| Crystal | Gap (eV) |
|---|---|
| Cu2Sn0.5Si0.5S3 | 1.4 |
| SnSe0.9Te0.1 | 0.76 |